Na2Ba6Si46
Band gap: 0 eV

Nb3Si
Band gap: 0 eV

Rb7NbAs4
Band gap: 1.8 eV

europium orthoniobate (EuNbO4)
Band gap: 4.73 eV

Nb2Se3
Band gap: 0 eV

PMN
Band gap: 3.41 eV